Measured properties

compound & method & thermal conductivity [W/(m K)] \\
\hline
Cr2Ge2Te6 (R-3, polycrystal, 300 K) & experiment & 1.8 \\
Cu0.01Bi2Te2Se (R-3m, subtracted, 295 K) & experiment & 0.6 \\